SmPt3Si
Band gap: 0 eV

La3Pt4
Band gap: 0 eV